Band gap
- Cu1.1Al0.9Se1.9: 2.61 eV
- Ba2AlSbS5: 2.57 eV
- Ta4AlC3: 0 eV
- dialuminum triselenide (Al2Se3): 3.1 eV